Table 7. Energy gap of some solids
Material	$E_g$ (eV)
Li3Sb (hexagonal)	1.0
Ca2GdSbO6	4.7
Sb4Cl2O5	3.4
K2CsSb	1.0
BaGa2Sb2	0.35
SbO2	3.26